Mg₂GeSe₄ has a 2.02 eV bandgap.

NbGe₂ is a metallic conductor, and has no bandgap.

GeRh is a metallic conductor, and has no bandgap.

The bandgap of Cu₂MnGeS₄ is 2.21 eV.